Some typical values of the forbidden gap are 0 eV for IrMn3, 0 eV for Ge10Ir4Y5, 0 eV for CaIr2, 0 eV for SrIr2, 0 eV for UIrSi3, 0 eV for Ir3Y, 0 eV for UIr2, 2.4 eV for TaIrSn, 0 eV for Sn4Ir and 0 eV for Ir.